Cr4InCuSe8 (F-43m, powder): Nearest-neighbour Cr-Cr exchange J1 in CuInCr4Se8, the weaker of the couplings on the two kinds of Cr4 tetrahedra, fitted to measured diffuse neutron scattering (H = sum over bonds of J Si.Sj; negative is ferromagnetic; uncertainty 0.2 meV) by measurement -> value -1.6 meV
GaN (P63mc, film): Depth of the Se donor level below the conduction band minimum in Se-doped GaN (positive means inside the gap), from the temperature dependence of near-band-edge photoluminescence over 15-300 K; uncertainty 4 meV by measurement -> value 38 meV